| Crystal | Band gap (eV) |
|---|---|
| Ca₅Ga₂Sb₆ | 0.43 |
| calcium plumbate | 2.94 |
| calcium thioaluminate | 4.63 |
| Ca₅Al₂Sb₆ | 0.5 |